Consider Ba2LaBiO6, which has a band gap of 1.6 eV. KBiP2S6 (Eg = 2.3 eV) is a semiconductor. Take the band gap of Bi2Sn2O7 to be 2.75 eV. C24H56BiI9N4 has a 1.58 eV band gap.